Band-gap energy
- KSrPS4: 3.92 eV
- Cu2GeS1.2Se1.8: 1.26 eV
- RuS2: 1.3 eV
- CsCdAuS2: 3.06 eV
- In2FeS4: 1.38 eV
- Eu3S4: 1.7 eV